| Compound | Energy gap (eV) |
|---|---|
| LiMgP0.83V0.17O4 | 3.9 |
| Ba₃In₂O₆ | 2.8 |
| cobalt orthogermanate (Co₂GeO₄) | 3.16 |
| dihydrogen monoxide (H₂O) | 7.4 |